The band gap in Hg(CNO)2 amounts to 4.4 eV. U2PtC2 has a band gap of 0 eV. It is a metal.